What is the forbidden gap of Bi3Te? It has none, as it is a metal.

Cd5Te4Se is known to have a forbidden gap of 1.43 eV.

ZnS0.5Te0.5 exhibits a forbidden gap of around 2.36 eV.

Bi2Te2.1Se0.9 is a narrow-gap material with a forbidden gap of approximately 0.33 eV.

What is the forbidden gap of PbIn6Te10? It is approximately 1.08 eV.

It takes 0.3 eV to lift an electron across the forbidden gap of PbSe0.5Te0.5.

For Sr2CdTeO6, the forbidden gap is about 3.8 eV.

It takes about 0.73 eV to lift an electron across the forbidden gap of AgTe.

KCu4S2Te is metallic, so its forbidden gap is 0 eV.

Tl5Te3 has a forbidden gap of 0 eV. It is a metal.